Energy gap
- CsEuAsS3: 2.0 eV
- KInSnS4: 2.3 eV